ZnS0.5Te0.5 is a semiconductor. Its band gap is approximately 2.36 eV.

MgZn3Te4 (Eg = 2.4 eV) is a semiconductor.

ZnF2 (Eg = 7.0 eV) is an insulator.

For Cs2ZnSn3Se8, Eg = 2.12 eV.